composition & method & unit cell \\
\hline
Th7Co3 (P63mc) & experiment & a = 9.83 Å, c = 6.17 Å, 25.82 Å³ per atom \\
Ca3.27Er0.73Bi3 (I-43d, cubic anti-Th3P4, 200 K) & experiment & a = 9.56 Å \\
Er2RhSi3 (P-62c) & experiment & a = 8.036 Å, c = 7.712 Å \\
La(Sb3Ru)4 (Im-3) & experiment & a = 9.273 Å \\
Cu2SO4 (Fddd) & experiment & a = 4.748 Å \\
C3H20Cl2N2O5Pt (P-1, 150 K) & experiment & a = 6.197 Å, b = 8.163 Å, c = 12.978 Å \\
FeB (Pnma, powder) & experiment & b = 2.947 Å \\
Cu2MnGeSe4 (Pmn21) & experiment & c = 6.572 Å \\
C11H7AuBrN (C2/c, 293 K) & experiment & a = 38.18 Å, b = 4.131 Å, c = 13.345 Å \\
SrPbF6 (P42/mcm, powder, 293 K) & experiment & a = 5.217 Å, c = 8.928 Å \\
CuC4N8H8Br2 (P21/c, 293 K) & experiment & 12.20 Å³ per atom \\
Li3PO4 (Pnma) & experiment & a = 10.483 Å, b = 6.129 Å, c = 4.926 Å, 9.89 Å³ per atom \\